Reported measurements

Experiments find that NbTe2 (C2/m, distorted 1T (1T') monoclinic, in the basal plane, 300 K) has a resistivity of 115.5 μΩ cm. Experiments find that Mo0.21Ta0.79 (Im-3m, 273 K) has a resistivity of 20.5 μΩ cm.